The conduction band of CrAg(PS₃)₂ lies approximately 1.32 eV above its valence band.

$E_g$(CoCr₂O₄) = 2.5 eV.